Band gap
- VAl(TeO₄)₂: 2.9 eV
- Pb2Ru2O6.5: 0 eV